Energy gap
- SrMg3SiN4: 3.9 eV
- Ba0.6Sr0.4TiO3: 3.1 eV
- SrPd3O4: 0.22 eV
- Sr2GaSbO6: 3.83 eV
- Sr2ScO3CuS: 3.17 eV
- Sr2SnSe3F2: 2.24 eV